composition & method & value [cm3/mol] \\
\hline
SiO2 (Cc, 298.15 K): Molar volume of SiO2 as alpha-quartz (P3221) at 298.15 K, against 26.53 cm3/mol for low tridymite in the same table; changing tridymite to alpha-quartz shrinks the volume by 14.5% & experiment & 22.69 \\